Some typical values of the bandgap are 1.28 eV for Ba₃Zr₂S₇ and 4.5 eV for BaZr0.8Sn0.2O3.